{"formula": "KNbO3 (Amm2, ceramic, orthorhombic perovskite, 300 K)", "source": "lab-measured", "highest zone-centre phonon [cm⁻¹]": 600}
{"formula": "Na2FeH4C5(N2O)3 (Pnnm)", "source": "lab-measured", "highest zone-centre phonon [cm⁻¹]": 3630}